| Crystal | E_g (eV) |
|---|---|
| SnS1.7Se0.3 | 1.87 |
| SnS1.62Se0.38 | 1.79 |